Measured properties

composition	value (lab-measured) [muB/Cr]
CrSiTe3 (R-3, 10 K): Cr spin moment of a bulk-like CrSiTe3 flake at 10 K in a 3 T out-of-plane field, the thick reference for flakes of 1, 3 and 10 layers	2.86
CrSiTe3 (R-3, nanostructure, 1 layer, 10 K): Cr spin moment of a one-layer CrSiTe3 flake at 10 K in a 3 T out-of-plane field, down from 2.86 muB in the bulk; the drop is attributed to a lower Curie temperature, so this is not a ground-state moment	1.7